Table 2. Band-gap energy of some solids
Material	$E_g$ (eV)
BaHgSnSe₄	1.98
Pb₄SeBr₆	1.6
PbTe0.6Se0.35S0.05	0.31
Cd0.37Zn0.63Se	2.23